bismuth sulphide
Band gap: 1.3 eV

CdYb2S4
Band gap: 2.5 eV

SrCdSnS4
Band gap: 2.05 eV

NaSn0.5Mn0.5S2
Band gap: 0.7 eV

TaCuS3
Band gap: 1.24 eV

diarsenic trisulfide (As2S3)
Band gap: 2.5 eV

Ag5P(S2Cl)2
Band gap: 2.71 eV

manganese thiophosphate
Band gap: 3.0 eV

KYGeS4
Band gap: 3.15 eV

Sr2ScO3CuS
Band gap: 3.17 eV